Values from experiment

## Sn (I41/amd, film, 20 nm, 110 K): Vibrational entropy of β-Sn minus that of diamond-structure α-Sn at 110 K, from the measured phonon densities of states of one 20 nm film before and after it transformed (3.2 ± 0.3 against 2.4 ± 0.3 kB per atom; positive = β-Sn higher)
Lab-measured results
value: 0.8 kB per atom